InCuSnS4
Bandgap: 1.52 eV

Cu2SrGeS4
Bandgap: 2.8 eV

Sn2SbS2I3
Bandgap: 1.5 eV

KYbSiS4
Bandgap: 2.34 eV